Some typical values of the band gap are 0 eV for PrRu4As12, 3.06 eV for PrVO4, 3.8 eV for Pr2O3, 0 eV for PrPt2B2C, 0 eV for Pr5Si3 and 0 eV for SrPtGe3.